| Crystal | Bandgap (eV) |
|---|---|
| IrTe2 | 0 |
| Ba3GeTeS4 | 2.5 |
| Cs2Te | 3.3 |
| In4Te3 | 0.48 |
| MnTe | 1.3 |
| ZnIn2Te4 | 1.4 |
| EuTe | 2.0 |
| Sr2CdTeO6 | 3.8 |
| CaTe | 4.1 |
| Pb0.94Sn0.06Se0.94Te0.06 | 0.16 |